Reported measurements

HfN (Fm-3m) | lab-measured | Vickers hardness 16.3 GPa